Values from experiment

## La2(WO4)3 (C2/c, powder, alpha, modulated scheelite-type, 300 K): Ag lattice mode at 98 cm-1
Measured results
value: 0.69 cm-1/GPa

## GeO2 (P3221, powder): Pressure slope of the frequency of the 212 cm-1 Raman mode of quartz-type GeO2 (positive = stiffens under compression)
Measured results
value: 4.3 cm-1/GPa

## CaZnF4 (I41/a, scheelite): Bg 318 cm-1, slope over 0-1.5 GPa
Measured results
value: 2.99 cm-1/GPa